Ba4Ga4SnSe12 possesses an energy gap of 2.16 eV. For Cs2SnI3.18Br2.82, the energy gap is around 1.52 eV. How wide is the energy gap in zirconium nickel stannide? It's 0.46 eV. Going from TlGaSnSe4 to SrHgSnS4, the energy gap rises from 1.95 eV to 2.72 eV. SrZnSnSe4 has an energy gap of approximately 2.14 eV.